URu4B4 is a metal (Eg = 0 eV).

RuS1.90 is characterized by a band gap of around 1.25 eV.

What is the band gap of Ru2Si3 (orthorhombic)? It is around 1.08 eV.

For RuO2, the band gap is zero.